Band gap
- Ba2Hf0.96Zr1.04S6: 1.92 eV
- zirconium diiodide: 0.1 eV
- OV3Zr3: 0 eV
- ZrZn2: 0 eV
- ZrNb6: 0 eV
- ZrBe13: 0 eV